The energy gap of Mg0.457Mn0.543SiN2 is approximately 3.6 eV. The accepted value for the energy gap of CoC2(SN)2 is 3.2 eV.